Reported measurements

## Ta (Im-3m, powder): Cubic lattice constant a of metastable A15-type (Pm-3n, beta-W type) tantalum at room temperature and ambient pressure; the value for the new phase itself, not a difference from bcc Ta
Experimental results
value: 5.295 A

## LaS (Fm-3m, powder): Cubic lattice constant of the CsCl-type (B2) cell that rock-salt LaS (a = 5.852 A at zero pressure) has transformed into when compressed to 33 GPa
Experimental results
value: 3.3068 A

## Na2S (Fm-3m, powder): Lattice constant c of the high-pressure anticotunnite phase of Na2S (Pnma, Z = 4), measured at 8.2 GPa and room temperature
Experimental results
value: 8.025 A

## Ca(FeAs)2 (I4/mmm, 10 K): Lattice constant c at 10 K in the collapsed tetragonal phase that CaFe2As2 enters on cooling when about 5.5% of its As is replaced by P (about 9% shorter than in the same crystal at room temperature)
Experimental results
value: 10.67 A

## GaS (P63/mmc): (004) plane spacing, a quarter of the c axis, of GaS with 50% of its S replaced by Se; up from 3.87 A in undoped GaS
Experimental results
value: 3.93 A

## BaTiO3 (R3m): Amount by which the effective Cr3+-O distance is shorter than the Fe3+-O distance (positive = Cr-O shorter) for dilute dopants on the Ti site of BaTiO3, from superposition-model analysis of EPR crystal-field terms across the ferroelectric phases, the rhombohedral one included; Cr3+ stays centred in its oxygen octahedron
Experimental results
value: 0.02 A

## MnBiO3 (C2/c, 4.8 K): Lattice constant b of BiMnO3 in the ferromagnetic state at 4.8 K (5.627 A in the paramagnetic state at 300 K; the difference includes ordinary thermal expansion, and no anomaly was resolved at the Curie point)
Experimental results
value: 5.602 A

## SiO2 (P3221): Mean Si-O bond length of alpha-quartz under 61.4 kbar of hydrostatic compression; it shortens slightly from 1.6092 A at 1 atm
Experimental results
value: 1.605 A

## Ba(NiAs)2 (I4/mmm, 192 K): Lattice constant c (the value itself, not a change) of tetragonal I4/mmm BaNi2As2 under a hydrostatic pressure of 0.21 GPa at 192 K
Experimental results
value: 11.606 A

## Ta (Im-3m, powder, 85 K): Cubic lattice constant a of metastable A15-type (Pm-3n, beta-W type) tantalum at 85 K and ambient pressure; the value for the new phase itself (bcc Ta in the same sample has a = 3.303 A)
Experimental results
value: 5.281 A

## Ba2BiSbO6 (R-3, powder, 295 K): Average Bi-O bond length at 295 K with half of the Ba replaced by Sr (BaSrBiSbO6, R-3); shorter than the 2.303 A in undoped Ba2BiSbO6 at room temperature
Experimental results
value: 2.268 A

## InAs (F-43m, nanostructure): Cd-As nearest-neighbour bond length (±0.01 A) for Cd replacing In mainly at the surface of Cd-doped InAs nanocrystals, where Cd also binds oleate oxygen; the In-As bond in the undoped nanocrystals is 2.615 A, the same within error
Experimental results
value: 2.62 A

## Bi2TeSe2 (R-3m, powder): lattice constant c (hexagonal axes) of the R-3m phase compressed to 9.1 GPa (29.1356 A at 0.4 GPa)
Experimental results
value: 27.548 A

## AlPd (Pm-3m, polycrystal): Cubic lattice constant (not a change) of B2 Al(Pd,Mn) with nominally half of the Pd of AlPd replaced by Mn; the alloy also holds about 24% Al3Pd2, so the B2 phase is probably richer in Mn than nominal
Experimental results
value: 2.9789 A

## GaN (P63mc, film): Length of the Sc-N bond along c in wurtzite ScxGa1-xN at x = 0.012, longer than the 1.960 A of the same Ga-N bond in pure GaN
Experimental results
value: 2.075 A

## RbBr (Fm-3m, powder): Cubic lattice constant of the CsCl-type structure (one formula unit per cell) into which rocksalt RbBr transforms under pressure, at about 5 kbar, just above the transition
Experimental results
value: 4.09 A